Some typical values of the forbidden gap are 7.0 eV for LaCl₃, 2.79 eV for LaBi₂ClO₄, 1.12 eV for Nb₃Cl₈ and 3.0 eV for CrCl₃.